| Material | Band gap (eV) |
|---|---|
| GeV4S8 (F-43m) | 0.3 |
| rubidium germanium chloride | 3.9 |